What is the band gap of Ta₃Be₂? It has none, as it is a metal. Tantalum heminitride has no band gap: it is a metal. It takes approximately 4.1 eV to lift an electron across the band gap of tantalum dioxide fluoride. For strontium tantalum oxynitride (SrTaO₂N), $E_g$ = 2.1 eV. Na₂Ta₄O₁₁ ($E_g$ = 4.3 eV) is a wide-gap material. Tantalum(V) oxide has a 4.0 eV band gap. Ditantalum carbide is a metal ($E_g$ = 0 eV). Sr₄Ta₂O₉ is known to have a band gap of approximately 4.81 eV. The band gap of Rb₆Ta₄S₂₅ is around 2.35 eV. What is the band gap of tantalum monoboride? It has none, as it is a metal.